Table 9. Energy gap of some solids
Material	$E_g$ (eV)
Pb0.975Na0.025Se0.5S0.25Te0.25	0.28
CdTeO3	3.9